| Compound | Eg (eV) |
|---|---|
| RbPbPSe4 | 2.07 |
| ZnSnP2 (chalcopyrite) | 1.66 |
| magnesium silicon diphosphide | 2.03 |
| Na3In2P3 | 1.27 |
| NaSnP | 0.95 |
| Al0.25Ga0.25In0.5P | 2.25 |